compound & method & shear modulus [GPa] \\
\hline
Al2FeO4 (Fd-3m) & experiment & 84.5 \\